Band gap
- GeTe: 0.7 eV
- Hg3Te2Br2: 2.7 eV
- Te2Br: 0.6 eV
- Ga2SeTe2: 1.27 eV